The accepted value for the band gap of Sr2SiS4 is 4.35 eV.

Cobalt disulfide has a band gap of 0 eV. It is a metal.

What is the band gap of Sm2Ti2S2O5? It is 2.0 eV.

The accepted value for the band gap of dirhodium trisulfide (Rh2S3) is around 0.8 eV.

ZnCaOS's band gap is 3.7 eV.

Consider LaYbS3, which has a band gap of approximately 1.6 eV.

Ho3GaS6 has a wider band gap (3.03 eV) than Zr0.8Ti0.2S3 (1.65 eV).

Cerium fluorosulfide (CeSF)'s band gap is 2.08 eV.

Thallium tetrathiophosphate (Tl3PS4) has a band gap of 2.2 eV.